The accepted value for the energy gap of Pb₂V₃Se₅O₁₈ is about 3.14 eV. Mo₄Ru₂Se₈ is a semiconductor whose energy gap is about 1.3 eV. RbAgSe₄ is a semiconductor. Its energy gap is approximately 1.58 eV. ThSeO is known to have an energy gap of approximately 1.65 eV.